For BiSI, Eg = 1.63 eV. Eu(MgBi)2 is a narrow-gap material. Its forbidden gap is 0.3 eV. It takes 1.88 eV to lift an electron across the forbidden gap of Tl3Bi3(PS4)4. EuV2BiO8 is a semiconductor with a forbidden gap of approximately 2.64 eV. Eg(Hg4BiSe2Cl5) = 2.53 eV. For AgBiTe2, the forbidden gap is 0.3 eV.